RbNi2Se2 has a band gap of 0 eV. It is a metal. YNi5 is a metal, with no band gap.